LaZn3P3 possesses a forbidden gap of about 0.4 eV.

Cu1.93Zn0.98Si1.03Se4 has a 2.22 eV forbidden gap.